Band gap
- Ge5La: 0 eV
- LaH3: 1.87 eV
- CsLa2Ti2NbO10: 3.85 eV
- LaNiAsO: 0 eV